The accepted value for the band gap of Cd₂P₃I is 1.74 eV. For Cu₂CdGeSe₄, Eg = 1.2 eV. The band gap of CdIn₂S₄ is around 2.28 eV. Cd₂BiVO₆ is a semiconductor whose band gap is 2.78 eV. Take the band gap of ZnCd₂Se₃ to be 1.99 eV. With a band gap of 2.51 eV, K₆CdTe₄ is a semiconductor. For CdBr₂, the band gap is 4.5 eV. Ca₂CdTeO₆ has a band gap of 3.9 eV. CdO exhibits a band gap of 0.84 eV. The accepted value for the band gap of Cd0.45Mg0.55Se is about 2.82 eV.